The band-gap energy is 0 eV for LaCuSb2, 1.9 eV for LaTaO2N, 0 eV for La3Pd4Ge4, 2.53 eV for LaS0.813Se0.187F, 2.79 eV for LaBi2ClO4 and 3.21 eV for LaCrO3.